The band gap is 1.3 eV for NaHfCuSe3, 2.22 eV for Rb3AuP2Se8, 1.02 eV for hafnium triselenide, 2.35 eV for copper tantalum selenide, 1.8 eV for GaTe0.65Se0.35 and 4.05 eV for magnesium selenide.